What is the band gap of AgIn0.95Sn0.05O2? It is about 2.05 eV. MnO2 (β) is known to have a band gap of around 0.26 eV. BiZn2VO6 is a semiconductor with a band gap of 2.4 eV. SmTaO4 is characterized by a band gap of 3.68 eV.